Sr2FeNbO6 is a semiconductor with a gap of 2.06 eV. Sr3MgSi2O8 possesses a gap of 5.96 eV. The gap in Sr5Ta4O15 amounts to approximately 4.75 eV. Sr2GaNbO6 has a 3.8 eV gap. With a gap of 1.3 eV, SrP2 is a semiconductor. PtSn4 has no gap: it is a metal.